Zr2.86N3.52O0.48
Band gap: 1.75 eV

CuWO4
Band gap: 2.3 eV